Researchers measured FeCr2O4 (Fd-3m, 298 K) and found that its formation enthalpy is -1450 kJ/mol.

When RhPb (P6/mmm) is measured, the formation enthalpy is -33 kJ/mol.

Researchers measured K2UO4 (I4/mmm, 298.15 K) and found that its formation enthalpy is -1920 kJ/mol.

Researchers measured ZnSe (F-43m) and found that its formation enthalpy is -164 kJ/mol.

Researchers measured Al(OH)3 (P21/c, 298.15 K) and found that its formation enthalpy is -1293 kJ/mol.

Researchers measured V2O5 (Pmmn, 298 K) and found that its formation enthalpy is -1550 kJ/mol.

Researchers measured Bi2Te2Se (R-3m, at 298 K, by electromotive force measurements) and found that its formation enthalpy is -102 kJ/mol.

Researchers measured NdClO (P4/nmm, powder, 298 K) and found that its formation enthalpy is -1010 kJ/mol.